Chromium diantimonide (CrSb2) possesses a band gap of approximately 0.16 eV. Cadmium thiochromite (CdCr2S4) possesses a band gap of about 1.6 eV. Chromium silicon tritelluride (CrSiTe3) possesses a band gap of 0.4 eV. The band gap of CuCrSnSe4 is 0.5 eV. Consider CrAg(PS3)2, which has a band gap of 1.32 eV. With a band gap of about 3.2 eV, cuprous chromite (CuCrO2) is a wide-gap material. It takes 0.17 eV to lift an electron across the band gap of Sb1.97Cr0.03Te3. Chromium heminitride is a metallic conductor, and has no band gap. Chromium monosilicide is a metal ($E_g$ = 0 eV). How wide is the band gap in chromic anhydride (CrO3)? It's 2.0 eV.